Ba3N has a band gap of 0 eV. It is a metal.

Ba0.4Sr0.6Nb2O6 is a wide-gap material with a band gap of about 3.35 eV.